| Material | Eg (eV) |
|---|---|
| KCu₄S₂Te | 0 |
| K₃Sm(AsS₄)₂ | 2.2 |